Take the band gap of Sn1.03Te to be 0.21 eV. For Tl0.8In0.8Sn0.2Se2, $E_g$ = 1.79 eV. The valence and conduction bands of AlSnBO₄ are separated by around 3.73 eV. The band gap in Na₄SnSe₄ amounts to around 2.17 eV. The accepted value for the band gap of calcium metastannate is about 4.4 eV. The conduction band of SnS1.2Se0.8 lies 1.71 eV above its valence band. For K₂Cu₂Sn₂Se₆, $E_g$ = 1.04 eV. Niobium tin carbide (Nb₂SnC) is a metal ($E_g$ = 0 eV). Sr₂ZnSn₂OS₆ has a 3.52 eV band gap. LaRuSn₃ is a metal ($E_g$ = 0 eV).